Forbidden gap
- Rb2ZrCl4Br2: 3.78 eV
- Cs2FeAgCl6: 1.55 eV